Some typical values of the band gap are 2.0 eV for PrO₂, 1.56 eV for PrLuSe₃, 0 eV for PrV₂Al₂₀, 0 eV for PrAu₂Si₂, 0 eV for PrNi₂B₂C and 3.06 eV for PrVO₄.